Laboratory data

In the laboratory, BN (P63/mmc, for the indirect gap, from the optical absorption edge) shows a pressure slope of the gap of -36 meV/GPa.